Some typical values of the band gap are 0 eV for Ir4Lu5Si10, 1.71 eV for silicon monophosphide (SiP), 0 eV for Zr5Si3, 6.5 eV for zirconium(IV) silicate (ZrSiO4), 0 eV for ytterbium dirhodium disilicide and 6.6 eV for BaSi2O2N2.